Reported measurements

## NaYbS2 (R-3m, down to 0.05 K, by muon spin relaxation, on a powder)
Measured results
magnetic order: none

## LiMnPO4 (Pnma, olivine-type orthorhombic)
Measured results
magnetic order: antiferromagnetic

## CFe2Si2Y2 (C2/m, down to 2 K, by specific heat and Mössbauer spectroscopy)
Measured results
magnetic order: none

## HoRhSi (Pnma, in a collinear pattern, at 1.5 K, by neutron diffraction)
Measured results
magnetic order: antiferromagnetic

## EuNi5P3 (Cmcm, of the Eu moments, at low temperature, for Eu)
Measured results
magnetic order: antiferromagnetic

## Na3Co2SbO6 (C2/m, in a zigzag pattern, at 4 K, by neutron diffraction, on a single crystal)
Measured results
magnetic order: antiferromagnetic

## CeMn2Si2 (I4/mmm, powder, ThCr2Si2-type tetragonal, 4 K)
Measured results
magnetic order: antiferromagnetic

## Co3O4 (Fd-3m, powder, normal spinel, 1.5 K)
Measured results
magnetic order: antiferromagnetic

## FePS3 (C2/m, monoclinic layered, 2 K)
Measured results
magnetic order: antiferromagnetic

## Fe2B (I4/mcm, down to 2 K, by magnetometry, on a single crystal)
Measured results
magnetic order: ferromagnetic

## CeCo2Ge2 (I4/mmm, down to 0.4 K, by heat capacity and magnetisation, on a single crystal)
Measured results
magnetic order: none

## Y2NiMnO6 (P21/c, powder, monoclinic cation-ordered double perovskite, 10 K)
Measured results
magnetic order: ferromagnetic